For BaIrO3, E_g = 0.15 eV. It takes approximately 7.15 eV to lift an electron across the gap of Lu2Si2O7.